Ag₂In₂SiSe₆
Band gap: 1.68 eV

Ag₅Cd₈
Band gap: 0 eV

AgAlO₂
Band gap: 2.95 eV

AgGaGe₂Se₆
Band gap: 2.15 eV

Ag₂GeO₃
Band gap: 1.8 eV

YbAgGe
Band gap: 0 eV